It takes approximately 5.88 eV to lift an electron across the band gap of SrSi2O2N2. SnC2(SN)2 exhibits a band gap of 3.37 eV. It takes 2.82 eV to lift an electron across the band gap of Zn0.9Ga0.1N0.1O0.9. ZrN is a metal, with no band gap. Zn2NBr has a 3.28 eV band gap. Sr3.00N0.92O0.060Sb1.00 (E_g = 1.15 eV) is a semiconductor. Consider Ca5Bi2(NH)2, which has a band gap of approximately 0.94 eV. Ti3N4 is a semiconductor with a band gap of approximately 0.93 eV. How wide is the band gap in CaTaO2N? It's around 2.4 eV. Sr(ZnN)2 is a semiconductor whose band gap is about 1.6 eV.